How wide is the band gap in Cd0.2595Hg0.7405Te? It's 0.16 eV. Cd₄HgTe₅ is known to have a band gap of about 1.05 eV. Another example is cadmium germanium diarsenide (CdGeAs₂), with a band gap of about 0.53 eV. The conduction band of Cd0.95Be0.05Te lies 1.64 eV above its valence band.